For MnCN₂, Eg = 3.4 eV. La₂C₃ is a metal (Eg = 0 eV).